{"formula": "PdS2 (Pbca, give or take 0.044, at 298 K)", "source": "lab-measured", "formation enthalpy [kJ/mol]": -78}